Experimental results

Experiment gives YNiAl (P-62m) a unit cell of c = 3.83 Å. Experiment gives BiMn5Ni2O12 (Im-3, 295 K) a unit cell of a = 7.37 Å. Experiment gives UOSe (P4/nmm) a unit cell of a = 3.9 Å, c = 6.98 Å. Experiments find that EuMg2Bi2 (P-3m1, 200 K) has a unit cell of a = 4.77 Å, c = 7.85 Å. Experiments find that C12H16Cl4N2Pd (C2/m, 173 K) has a unit cell of 11.7 Å³ per atom. Experiments find that EuZn2Sb2 (P-3m1, powder) has a unit cell of c = 7.61 Å. Experiment gives LiZn (Fd-3m) a unit cell of a = 6.21 Å. Experiments find that Mn3Si2Te6 (P-31c, powder, trigonal, 300 K) has a unit cell of a = 7.03 Å, c = 14.24 Å. Experiment gives PbZr0.52Ti0.48O3 (P4mm, tetragonal perovskite, 325 K) a unit cell of a = 4.04 Å, c = 4.14 Å. Experiments find that TiMo2 (Im-3m) has a unit cell of a = 3.17 Å. Experiment gives Cs2LiAsO4 (Cmc21) a unit cell of a = 5.96 Å, b = 12.23 Å, c = 8.2 Å, 18.7 Å³ per atom. Experiment gives EuMg2Al2N4 (I4/m, 293 K) a unit cell of a = 8.15 Å, c = 3.34 Å. Experiment gives Sr0.55Ca0.45CuO2 (Cmcm, 296 K) a unit cell of a = 3.44 Å, b = 16.09 Å, c = 3.86 Å. Experiment gives K23Sn9Au12 (I-42m, 293 K) a unit cell of a = 20.83 Å, c = 6.82 Å, 33.6 Å³ per atom. Experiments find that SbSI (Pnma, powder, 300 K) has a unit cell of a = 8.53 Å, b = 4.1 Å, c = 10.14 Å. Experiments find that La5As2S9Cl3 (Pbcm, orthorhombic, La5Sb2S9Cl3 type, 296 K) has a unit cell of a = 7.05 Å, b = 7.12 Å, c = 37.11 Å. Experiment gives ZnGeN2 (Pna21, ordered orthorhombic, wurtzite-derived, Pna21 setting) a unit cell of a = 6.44 Å, b = 5.47 Å, c = 5.19 Å. Experiments find that U3Ni2O9F16 (P63/mmc, 193 K) has a unit cell of a = 7.99 Å, c = 16.57 Å, 15.3 Å³ per atom. Experiments find that Ba4LiMo2N7 (P2/c) has a unit cell of 18.3 Å³ per atom. Experiment gives C12H12Br4CuN2 (P-1, 120 K) a unit cell of 12.6 Å³ per atom. Experiment gives Ti0.8Zr0.274Al0.926 (P4/mmm) a unit cell of c = 4.12 Å. Experiment gives Hg3AsClO4 (P213) a unit cell of a = 8.4 Å, 16.5 Å³ per atom. Experiment gives Li3Pb (Fm-3m, 295 K) a unit cell of a = 6.69 Å. Experiment gives Ba2Co(OH)6 (P21/c, 298 K) a unit cell of a = 6.08 Å. Experiments find that CuO (I4/mmm, film, 1.75 nm) has a unit cell of a = 2.76 Å. Experiment gives Ce4S3N2 (Pnnm) a unit cell of a = 6.44 Å, b = 15.54 Å, c = 4.04 Å. Experiment gives FeCoNiPd (Fm-3m) a unit cell of a = 3.68 Å. Experiments find that LaInAg2 (Fm-3m) has a unit cell of a = 7.16 Å, 22.9 Å³ per atom. Experiment gives Li2InAg (F-43m, powder) a unit cell of a = 6.58 Å. Experiment gives Dy2Co3Si5 (C2/c) a unit cell of 14.7 Å³ per atom. Experiments find that H5C3NCl (P-1, 293 K) has a unit cell of 10.3 Å³ per atom. Experiments find that Ni (Fm-3m) has a unit cell of a = 3.53 Å.